Values from experiment

When Cu2PbO2 (C2/c) is measured, the unit cell is a = 8.22 Å, b = 8.29 Å, c = 6.01 Å.

Researchers measured Nb (Im-3m, body-centred cubic) and found that its unit cell is a = 3.3 Å.

Researchers measured Cs2MnSnTe4 (Fddd) and found that its unit cell is a = 6.82 Å, b = 15.06 Å, c = 25.97 Å, 41.7 Å³ per atom.

Researchers measured MnC5O5 (C2/c) and found that its unit cell is 15.3 Å³ per atom.

Researchers measured CuH3C5BrN2O2 (Pmc21, 293 K) and found that its unit cell is a = 5.29 Å, b = 6.74 Å, c = 9.85 Å, 12.5 Å³ per atom.

When Ba0.6Cs0.4Fe2Se3 (Cmcm, 300 K) is measured, the unit cell is a = 9.32 Å, b = 11.82 Å, c = 5.61 Å.

When La2TiO5 (Pnma) is measured, the unit cell is a = 10.97 Å, b = 3.93 Å, c = 11.37 Å, 15.3 Å³ per atom.

When Li3Ca0.406Sr0.594MnN3 (R-3, 295 K) is measured, the unit cell is a = 5.82 Å, c = 18.89 Å.

When Cs3Sb2Br2.5I6.5 (P-3m1) is measured, the unit cell is a = 8.3 Å, c = 10.16 Å.

Researchers measured U3Ni3Sn4 (I-43d, cubic Y3Au3Sb4-type, 296 K) and found that its unit cell is a = 9.36 Å.

When ZrMn6Sn5.5In0.5 (P6/mmm) is measured, the unit cell is a = 5.45 Å, c = 8.99 Å.

Researchers measured Ag2S (P21/c, powder, alpha, monoclinic acanthite, P21/c setting, 298 K) and found that its unit cell is a = 4.23 Å, b = 6.93 Å, c = 9.54 Å.

Researchers measured Gd5Pb3 (P63/mcm, powder) and found that its unit cell is a = 9.09 Å, c = 6.65 Å.

When AsS (P21/c, 293 K) is measured, the unit cell is 25.1 Å³ per atom.

Researchers measured Sr2In0.9Sn0.1SbO6 (P21/c, 300 K) and found that its unit cell is a = 5.72 Å, b = 5.72 Å.

Researchers measured CsNp2Se6 (Immm, 100 K) and found that its unit cell is a = 4.01 Å, b = 5.52 Å, c = 24.06 Å.

Researchers measured Zn0.76Ga0.24N0.24O0.76 (P63mc) and found that its unit cell is a = 3.24 Å, c = 5.21 Å.

Researchers measured Rb2CrH2Cl5O (Pnma, 168 K) and found that its unit cell is a = 13.76 Å, b = 9.75 Å, c = 7.11 Å, 21.7 Å³ per atom.

Researchers measured Mn2Mo3O8 (P63mc) and found that its unit cell is a = 5.8 Å, c = 10.27 Å, 11.5 Å³ per atom.

Researchers measured LiMnPO4 (Pnma) and found that its unit cell is a = 10.46 Å, b = 6.1 Å, c = 4.74 Å, 10.8 Å³ per atom.

When VBO3 (R-3c) is measured, the unit cell is a = 4.57 Å, c = 14.32 Å, 8.6 Å³ per atom.

Researchers measured Eu2B5Os3 (C2) and found that its unit cell is 14.3 Å³ per atom.

Researchers measured RbCo3P3O10F4 (C2/c, 120 K) and found that its unit cell is 13.1 Å³ per atom.

When Li2SO4 (P21/c) is measured, the unit cell is b = 4.95 Å.